Bandgap
- GdV2BiO8: 2.6 eV
- Sr2TaInO6: 3.84 eV
- CeClO: 3.05 eV
- La2Ti2O7: 3.8 eV
- LaZrO2N: 2.8 eV
- La4Ti3O12: 3.9 eV